Some typical values of the band gap are 1.65 eV for CuBiS2, 2.45 eV for TlGaS2, 2.2 eV for SnS2, 3.61 eV for Sr18Ge9O5S31, 3.45 eV for Li2In2GeS6 and 3.08 eV for PbGa4S7.